Values from experiment

| formula | optical gap [eV], measured |
|---|---|
| CrSBr (Pmmn, film, 3 layers, micro-photoluminescence, 4 K) | 1.33 |
| LiZnPS4 (I-4, at an unstated temperature) | 3.38 |
| NaZrCuSe3 (Pnma, at an unstated temperature, by diffuse reflectance, on a powder) | 1.0 |
| TbO2 (Fm-3m, for charge transfer from O 2p to Tb 4f, at an unstated temperature, by diffuse reflectance) | 2.0 |
| Ca2PbO4 (Pbam, from a Tauc plot, at an unstated temperature, by diffuse reflectance, on a powder) | 2.94 |
| CuGaO2 (R-3m, film, optical absorption) | 3.6 |
| In1.84W0.16O3 (Ia-3, film, UV-visible transmission) | 3.66 |
| CsErZnSe3 (Cmcm, for the face normal to the 10.9 Å axis, at an unstated temperature, by optical absorption, on a single crystal) | 2.56 |
| Cu(OH)Cl (P21/c, roughly, taking the absorption edge as indirect, at room temperature, by optical absorption, on a powder) | 2.4 |
| RbPb2Br5 (I4/mcm, polarized optical absorption edge) | 3.42 |
| Mo0.5W0.5Se2 (P63/mmc, monolayer, photoluminescence, 12 K) | 1.65 |
| InSe (R3m, few layer, 3 layers, gamma, layered, photoluminescence, 300 K) | 1.69 |
| Y1.99Eu0.01SO2 (P-3m1, host exciton peak in room-temperature photoluminescence excitation) | 4.67 |
| NH4Zn2BO3Cl2 (R32, UV absorption (cutoff) edge) | 6.53 |
| WSe2 (P-6m2, film, 1 layer, optical absorption edge) | 1.61 |
| C8H22N2O20 (P-1) | 4.01 |
| BaLa2ZnO5 (I4/mcm, roughly, from a Tauc plot for an indirect gap, at an unstated temperature, by diffuse reflectance, on a powder) | 4.7 |
| Cs4PbCl6 (R-3c, polycrystal, optical absorption) | 4.32 |
| Cs2TiI6 (Fm-3m, nanostructure, optical absorption) | 1.3 |
| AgH3C4IN (P-1, powder, diffuse reflectance) | 2.92 |
| Cs3Sb2Br9 (P-3m1, powder, layered vacancy-ordered perovskite, UV-vis reflectance) | 2.5 |
| K2Pb3C3O9F2 (P63/mmc, powder, UV-vis diffuse reflectance) | 4.32 |
| Sr3SbN (Pm-3m, at an unstated temperature, by diffuse reflectance, on a powder) | 1.15 |
| Sn0.98Y0.02O2 (P42/mnm, nanostructure, UV-Vis diffuse reflectance) | 3.49 |
| CsGdZnTe3 (Cmcm, at an unstated temperature, by optical absorption, on a single crystal) | 2.13 |
| CrAg(PS3)2 (P2/c, absorption onset from transmission and reflection, 300 K) | 1.32 |
| KEuPSe4 (P21/m, at an unstated temperature) | 1.88 |
| LiBr (Fm-3m, lowest absorption peak) | 7.2 |
| Cd0.5Ca0.5O (Fm-3m) | 2.83 |
| Mo0.69W0.31S0.62Se1.38 (P-6m2, 1 layer, room-temperature photoluminescence peak) | 1.66 |
| Cs2UCl6 (P-3m1, UV absorption at 200-400 nm) | 3.17 |
| Lu2Si2O7 (C2/m, exciton peak in synchrotron VUV luminescence excitation, 10 K) | 7.15 |